Some typical values of the energy gap are 3.29 eV for Na2Ga2GeS6 and 1.4 eV for AgGa0.5In0.5Se2.